Table 1. Band gap of some solids
Material	E_g (eV)
Dy₃GaS₆	2.8
TlErP₂Se₆	2.13